For CuPS3, E_g = 2.2 eV.

SrCu2O2 has a 3.3 eV band gap.

Cu3ScS3 has a band gap of about 1.86 eV.

KCuLa2S6 and SrTmCuS3 have band gaps of 2.4 and 2.57 eV, respectively.

The valence and conduction bands of CsCuZrS3 are separated by 1.42 eV.